neodymium hafnate
Forbidden gap: 5.0 eV

titanium oxyfluoride
Forbidden gap: 2.97 eV